compound	unit cell (measured)
Cs3As5O9 (P31m)	a = 8.455 Å, c = 6.026 Å